- Pt (Fm-3m): Volume exponent q = dln(gamma)/dln(V) of the thermal Grüneisen parameter gamma under compression (positive means gamma falls as pressure rises), from a Mie-Grüneisen fit to P-V-T data up to 80 GPa and 1900 K, with gamma0 = 2.75: value (lab-measured) 0.25 dimensionless
- WO3 (Pm-3m, nanostructure, 4 K): EPR g factor, perpendicular component, of Cu2+ (S = 1/2) in cubic WO3 nanoparticles with 0.5 to 2 mol% Cu. It is smaller than the parallel one (2.42), which marks a tetragonally (Jahn-Teller) distorted oxygen octahedron around the Cu: value (lab-measured) 2.085 dimensionless